Reported measurements

IrTe2 (P-3m1): Approximate temperature of the abrupt transition, on cooling, into the 6x1 Ir-dimer stripe charge order in IrTe2 under about 0.1% uniaxial tensile strain along the a axis ([11-20]). The strain selects a single-domain 6x1 phase instead of mixed stripe phases, but does not significantly shift the transition from its unstrained 180 K by measurement -> value 180 K
MnCO3 (R-3c): Néel temperature of MnCO3: on cooling, the paramagnet orders antiferromagnetically (Mn spins in the basal plane, slightly canted), from the peak of the heat-capacity anomaly by measurement -> value 34.27 K
YVO3 (Pnma): Neel temperature of YVO3, below which the paramagnet orders as a C-type antiferromagnet by measurement -> value 116 K
Sc(Fe3Ge2)2 (R-3m, polycrystal): Néel temperature of ScFe6Ge4 (approximate), from the susceptibility maximum; antiferromagnetic order, proposed to be ferromagnetic kagome bilayers coupled antiparallel to one another by measurement -> value 650 K
CrPS4 (C2/m, nanostructure, 3 layers): Approximate Neel temperature of a three-layer CrPS4 sheet (A-type antiferromagnetic order with one uncompensated ferromagnetic layer), lower than the 38 K of the bulk crystal by measurement -> value 26 K
MgB2 (P6/mmm): Lowering of the superconducting transition temperature of MgB2 when 5% of the Mg is replaced by Ni (positive means lower than undoped), as quoted from Li et al. 2010 by measurement -> value 4.8 K
SrFeO3 (Pm-3m, polycrystal): Ordering temperature (approximate) of the helimagnetic antiferromagnetic phase III, the first to appear on cooling, in cubic Sr1-xLaxFeO3. It stays almost unchanged from that of pure SrFeO3 as La replaces Sr up to x of about 0.1, while the two lower transitions, to the multiple-q helimagnetic phases, fall in temperature by measurement -> value 130 K
Sb2Te (P-3m1, polycrystal): Ferromagnetic Curie temperature of Sb1.94Mn0.06Te (Mn replacing 3% of the Sb in Sb2Te) by measurement -> value 3.6 K
MnSe (Fm-3m): Antiferromagnetic ordering temperature of the cubic phase of undoped MnSe (0% Fe), the reference for the 165 K transition found with 5% of Mn replaced by Fe by measurement -> value 125 K
Tl (P63/mmc, polycrystal): Highest superconducting transition temperature of hcp Tl under hydrostatic pressure, reached at 0.195 GPa; Tc first rises from 2.380 K at zero pressure and falls beyond this maximum by measurement -> value 2.395 K
LaCo2 (Fd-3m): Approximate Curie temperature of cubic Laves LaCo2, below which the Co spins order parallel (weak ferromagnetism) by measurement -> value 130 K
Co (Fm-3m, 28-layer polytype): Temperature at which cobalt starts to transform from hcp to fcc on heating (As), extrapolated to zero heating rate. fcc is the phase stable above the transition by measurement -> value 723.2 K